Take the band gap of TiSiRu2 to be 0.24 eV.

CeRuSi is a metallic conductor, and has no band gap.

RuSb2's band gap is about 0.3 eV.

What is the band gap of Nb0.6Ru0.4? It has none, as it is a metal.

The conduction band of RuSb2Te lies around 1.2 eV above its valence band.

What is the band gap of RuS1.90? It is 1.25 eV.

Ru2Th is a metal (E_g = 0 eV).

The conduction band of RuSe2 lies approximately 0.9 eV above its valence band.

LaRu4As12 has no band gap: it is a metal.

CeRu3B2 is a metal, with no band gap.